Bandgap
- NiNb2O6: 2.2 eV
- Rb7NbAs4: 1.8 eV
- Pb3Nb4O13: 2.95 eV
- La3NbO7: 3.9 eV
- NbN0.8: 0 eV
- Ti75Nb25: 0 eV
- NbS2: 0 eV
- GaNb4S8: 0.13 eV
- CaNbO2N: 2.0 eV
- LaNbO4: 4.35 eV